| Compound | Forbidden gap (eV) |
|---|---|
| Ga0.2In0.8Sb | 0.23 |
| Gd2InSbO7 | 2.9 |
| antimony selenide bromide | 1.84 |
| Ca2InSbO6 | 4.5 |
| SbTa3 | 0 |
| RuSb2Te | 1.2 |